Experimental results

Si (I41/amd, powder, 300 K): Volume change of Si on going from the diamond structure to beta-tin at the measured transition pressure of 11.7 GPa at room temperature, V_beta-tin - V_diamond (94.17 minus 122.48 bohr^3 per atom); negative means that beta-tin is denser | experimental | value -28.31 bohr^3 per atom